VNi₂Al is metallic, so its band gap is 0 eV.

What is the band gap of HoVO₄? It is 3.79 eV.

How wide is the band gap in TmV₂BiO₈? It's 2.61 eV.

FeVO₄ has a 2.1 eV band gap.

The conduction band of Ba₃(VO₄)₂ lies around 3.8 eV above its valence band.

The valence and conduction bands of YbVO₄ are separated by 3.79 eV.

Ca₅Mg₄(VO₄)₆ is a semiconductor whose band gap is around 2.59 eV.

The band gap of BiMnVO₅ is 1.8 eV.

V₁₁Ge₈ has no band gap: it is a metal.

With a band gap of around 2.6 eV, CrVO₄ is a semiconductor.